Table 4. Band-gap energy of some solids
Material	Eg (eV)
Ba₂Ca(BO₂)₆	6.97
SiB₃	2.0
BAs	1.82
Zn₄B₆O₁₃	5.8
B (β-rhombohedral)	1.56
BC₂N	2.0